Experimental results

MnB (Pnma, 10 K): Saturation moment per Mn atom of ferromagnetic FeB-type MnB (Mn spins parallel), from magnetization at 10 K | experimental | value 1.84 muB per Mn
InAs (F-43m, film): Saturation moment per Mn atom at 5 K in In1-xMnxAs, upper end of the 2.3 to 2.5 muB range found for x = 0.042 to 0.105 (all retained Mn counted as substitutional, so an underestimate) | experimental | value 2.5 muB per Mn
Bi2Te3 (R-3m, 1.8 K): Orbital moment per Mn atom at 1.8 K in ferromagnetic Mn-doped Bi2Te3 (Mn content not given in the abstract); uncertainty ±0.02 | experimental | value 0.18 muB per Mn